With a band gap of 0.2 eV, RuSi0.5Ge0.5 is a narrow-gap material.

YRu2B2C has no band gap: it is a metal.

RuTi has no band gap: it is a metal.

SrRu2As2 is a metallic conductor, and has no band gap.

RuBe2 has no band gap: it is a metal.

How wide is the band gap in LiAg3(RuO3)2? It's 0.1 eV.

The band gap of URuAl is 0 eV, as it is metallic.

RuSb has a band gap of 0 eV. It is a metal.

The band gap of CeRhSn is 0 eV, as it is metallic.

For RhSeCl, the band gap is about 1.4 eV.